NiTe2 has no band gap: it is a metal.

The accepted value for the band gap of Li2ZrTeO6 is 4.06 eV.

$E_g$(Bi2TeSe2) = 0.25 eV.

GeTe ($E_g$ = 0.7 eV) is a semiconductor.

The band gap of Bi2Te3 is around 0.15 eV.

LiCu3TiTe4 is a semiconductor with a band gap of 1.34 eV.

Cd(InTe2)2 exhibits a band gap of about 1.15 eV.

Ti2Te2P is a metallic conductor, and has no band gap.

Another example is In2Cu0.9AgTe4, with a band gap of around 0.89 eV.

The band gap in NaSbTe2 amounts to 0.47 eV.